Measured properties

| formula | value [meV], measured |
|---|---|
| WS2 (P63/mmc, film, 1 layer): Energy separation between the unoccupied (upper) and occupied (lower) in-gap levels of an isolated, negatively charged C atom on an S site in monolayer WS2 (Coulomb repulsion plus spin splitting) | 705 |